Band-gap energy
- UPt4Au: 0 eV
- CsAu: 2.5 eV